[measured] SiC (P63mc, doped, 6H polytype, optical transmission, 300 K): band gap = 3.03 eV